What is the bandgap of MnCdTe2? It is about 2.1 eV. For Mn0.55Zn0.45GeN2, the bandgap is 2.6 eV. For elemental manganese (Mn), the bandgap is zero. Take the bandgap of MnC2(SN)2 to be about 4.2 eV. The conduction band of Mn3As2H26S8N10 lies about 2.46 eV above its valence band. Manganese phosphide (MnP) is a metal, with no bandgap.